E_g(Ce3I(SiS4)2) = 2.92 eV.

InI3 (P21/c)'s band gap is 2.71 eV.